Magnesium dibromide exhibits a bandgap of 8.2 eV.

Another example is chromium(III) bromide (CrBr3), with a bandgap of 1.48 eV.